Values from experiment

Researchers measured HfTl2Se3 (P21/m, 296 K) and found that its unit cell is 27.78 Å³ per atom. When Zr0.9Ti0.1O2 (P21/c) is measured, the unit cell is a = 5.134 Å, b = 5.178 Å, c = 5.32 Å. Researchers measured Y0.98Eu0.02V0.5As0.5O4 (I41/amd, 298 K) and found that its unit cell is a = 7.084 Å, c = 6.293 Å. When BaZrO3 (Pm-3m, powder, cubic perovskite) is measured, the unit cell is a = 4.195 Å. When NdFeO3 (Pnma, polycrystal, 295 K) is measured, the unit cell is b = 7.751 Å. Researchers measured H9C6NO2 (C2/c, 100 K) and found that its unit cell is 9.18 Å³ per atom. Researchers measured BaYFeCuO4.95 (P4mm, 300 K) and found that its unit cell is a = 3.873 Å, c = 7.665 Å. When BH11C4N2F4 (Pc, 295 K) is measured, the unit cell is 8.32 Å³ per atom. When Ga2Se3 (Cc) is measured, the unit cell is 24.56 Å³ per atom. Researchers measured LiNiVF6 (P42/mnm) and found that its unit cell is a = 4.631 Å. Researchers measured Fe2Mo (P63/mmc, powder) and found that its unit cell is a = 4.73 Å, c = 7.76 Å. When Ca3AsN (Pnma, powder) is measured, the unit cell is a = 6.72 Å, b = 9.534 Å, c = 6.725 Å.